It takes 5.8 eV to lift an electron across the band gap of SrO.

Take the band gap of SrP₂ to be approximately 1.3 eV.

Sr₃Ti₂O₇ exhibits a band gap of about 3.2 eV.

How wide is the band gap in Sr₂MgMoO₆? It's 2.7 eV.

SrCl₂ is an insulator. Its band gap is 7.5 eV.

Sr₄Sc₂O₆Ni₂P₂ is a metal, with no band gap.